Table 6. Energy gap of some solids
Material	Eg (eV)
Li4SnS4	3.54
Li5GaSe4	3.2
LiGa2Ir	0
Li2Nd2Ti3O10	3.65
Li4P2S6	3.74
Li2O	8.0
Li2GeTeO6	4.65
Li2CO3	7.5
LiVO3	3.1
Li2CdSnS4	3.26